Going from K2Ag2SnSe4 to Cs2ZnSn3Se8, the forbidden gap rises from 1.8 eV to 2.12 eV. The forbidden gap of CeSn3 is 0 eV, as it is metallic. How wide is the forbidden gap in Sn2SbS1.5Se0.5I3? It's around 1.55 eV.